Band gap
- caesium (Cs): 0 eV
- dicesium oxide (Cs₂O): 2.0 eV
- Cs₂HgSe₂: 2.9 eV
- CsCuPSe₃: 2.44 eV
- Cs2SnCl2.68Br3.32: 3.55 eV
- Cs₂TeBr₄I₂: 1.73 eV